| Crystal | $E_g$ (eV) |
|---|---|
| SrAuSi3 | 0 |
| AuAl | 0 |
| NaAu(IO3)4 | 2.6 |
| Zr3Au | 0 |